$E_g$(As) = 0.3 eV. Another example is NaAsS2, with a bandgap of about 2.23 eV. For GaAs0.25Sb0.75, the bandgap is 0.68 eV. Take the bandgap of In3As2P to be 0.7 eV. V3AsN is metallic, so its bandgap is 0 eV. What is the bandgap of NaSn2As2? It has none, as it is a metal.